Band gap
- K10Zn4Ge4S17: 3.34 eV
- Y3GaS6: 2.88 eV